| compound | unit cell, measured |
|---|---|
| Rb2PbCl6 (Fm-3m) | a = 10.2 Å, 29.5 Å³ per atom |
| C6H8O4 (P-1, 112 K) | a = 3.87 Å, b = 5.65 Å, c = 8.38 Å |
| SiO2 (Amm2, 298 K) | a = 12.48 Å, b = 21.04 Å, c = 13.47 Å, 21.1 Å³ per atom |
| CuC6O8N6H8 (P21/c, 293 K) | 9.3 Å³ per atom |
| Nd3Ag4Sn4 (Immm, powder) | a = 4.63 Å, b = 7.34 Å, c = 15.4 Å |
| Ca5Hf3F22 (P21212, 301 K) | a = 9.95 Å, b = 7.39 Å, c = 9.91 Å |
| H15IrPtN5Cl5 (Pnma, 294 K) | a = 16.56 Å, b = 8.11 Å, c = 9.46 Å, 11.8 Å³ per atom |
| YbSb2O4Cl (P4212) | a = 7.67 Å |
| Mo0.95V0.05 (Im-3m) | a = 3.14 Å |
| C6H14N4O4S2 (P-1, 300 K) | a = 6.1 Å, b = 7.64 Å, c = 8.45 Å |
| CaMn2O4 (Pbcm, 293 K) | a = 3.15 Å, b = 9.99 Å, c = 9.68 Å, 10.9 Å³ per atom |
| RhTe6Br3 (R-3c, 293 K) | c = 9.78 Å |